Band-gap energy
- CdSe0.4Te0.6: 1.4 eV
- Cd₂P₃I: 1.74 eV
- Cd3As1.32P0.68: 0.23 eV
- CdCr₂Se₄: 1.3 eV
- CdSe: 1.74 eV
- Cu2CdGeS1.6Se2.4: 1.61 eV